Some typical values of the band gap are 1.35 eV for Cs2WO1.3Cl4.7, 4.06 eV for MgWO₄, 0 eV for W₂Zr and 4.03 eV for Li₂W₂O₇.